compound & method & value [cm-1] \\
\hline
GaS (R-3m, 3-layer polytype, film): Rise in the frequency of the high-frequency in-plane (E) Raman mode when GaS goes from the rhombohedral R-3m phase (290 cm-1) to the layered hexagonal 2H phase, P63/mmc (295 cm-1); positive means higher in 2H & experiment & 5 \\
BaO2 (I4/mmm, powder, 295 K): Raman frequency of the in-phase peroxide-like O-O stretch at room temperature, with 22.4% of Ba replaced by K (842.6 cm-1 in undoped BaO2 in the same work) & experiment & 847.58 \\
Cd(GaO2)2 (Fd-3m, powder, 295 K): Photon energy of the photoluminescence excitation maximum of the host's self-activated emission with 80% of the Cd in CdGa2O4 replaced by Zn, up from 30,581 cm-1 without Zn (an excitation peak that follows the gap, not an absorption edge) & experiment & 39032 \\
AlAs (F-43m, film): Frequency of the localized vibrational mode of a carbon acceptor on the As site in heavily carbon-doped AlAs, from infrared absorption (Fano profile) & experiment & 630 \\